ScCuO2 (P63/mmc, 50 K) | measured | unit cell a = 3.22 Å, c = 11.41 Å, 12.8 Å³ per atom
EuAl4Ir2 (P4/ncc, 295 K) | measured | unit cell a = 7.92 Å
Ba2ZnWO6 (Fm-3m) | measured | unit cell a = 8.12 Å, 13.4 Å³ per atom
CsMnCuSe2 (I4/mmm) | measured | unit cell a = 4.19 Å
AsSe (P21/c) | measured | unit cell 26.6 Å³ per atom
Cs3Sb2Br9 (P-3m1) | measured | unit cell a = 7.93 Å, c = 9.72 Å
C12H14O16Zn3 (P-1, 298 K) | measured | unit cell 9.7 Å³ per atom
Mn2PClO4 (Pna21) | measured | unit cell a = 11.36 Å, b = 8.1 Å, c = 4.91 Å, 14.1 Å³ per atom
TiCo3 (Pm-3m) | measured | unit cell a = 3.57 Å, 11.4 Å³ per atom
CeSF (P4/nmm) | measured | unit cell a = 3.99 Å, c = 6.95 Å, 18.4 Å³ per atom
Y5C2I9 (P21/c) | measured | unit cell 33.7 Å³ per atom
C4S3Cl4 (P-1, 180 K) | measured | unit cell 21.2 Å³ per atom
TeH2NF5 (P21, 160 K) | measured | unit cell 12.7 Å³ per atom
Sm4CdIr (F-43m, powder) | measured | unit cell a = 13.79 Å
C18H20CuN2O4 (P-1, 100 K) | measured | unit cell 9.0 Å³ per atom
Gd1.4La0.6Ni7 (R-3m, 3-layer polytype) | measured | unit cell a = 5 Å, c = 36.5 Å